| Compound | E_g (eV) |
|---|---|
| Ti0.2Ta0.8S2 | 0 |
| SnSe0.87S0.1I0.03 | 0.93 |